The accepted value for the gap of terbium dioxide (TbO₂) is 2.0 eV. Terbium dodecaboride has a gap of 0 eV. It is a metal. Terbium sesquioxide (E_g = 3.8 eV) is a wide-gap material. Terbium (Tb) is a metal (E_g = 0 eV). What is the gap of Lu0.5Tb0.5VO4? It is 3.0 eV. Tb₄GaSbS₉ is characterized by a gap of 2.44 eV. TbMn₂O₅ is characterized by a gap of about 1.4 eV. Ta₂Ge has a gap of 0 eV. It is a metal. Another example is PbTa₂V₂O₁₁, with a gap of around 2.24 eV. The gap of Ta₂Al is 0 eV, as it is metallic.